dysprosium niobate
Gap: 4.93 eV

tungstia (WO3)
Gap: 2.7 eV

iron(III) oxide (Fe2O3)
Gap: 2.2 eV

Mg(SbO3)2
Gap: 4.05 eV

Y2InSbO7
Gap: 2.62 eV

MgBi2O6
Gap: 1.8 eV